Fe2Mo3O8 has a 1.0 eV energy gap.

KFe2As2 is a metallic conductor, and has no energy gap.

What is the energy gap of FeAs2? It is approximately 0.2 eV.

With an energy gap of 2.1 eV, FeVO4 is a semiconductor.

FePd3 is metallic, so its energy gap is 0 eV.

The energy gap of GeFe2O4 is 2.3 eV.

How wide is the energy gap in FeSe2? It's approximately 0.9 eV.

The energy gap is 2.6 eV in YFeO3, against 1.8 eV in GdFe2BiO6.

The accepted value for the energy gap of HoFeO3 is 2.07 eV.